Consider BeO, which has an energy gap of approximately 10.6 eV.

Gd₂O₃ has a wider energy gap (5.3 eV) than HoMnO₃ (1.35 eV).

With an energy gap of approximately 2.05 eV, KAl0.33Te1.67O6 is a semiconductor.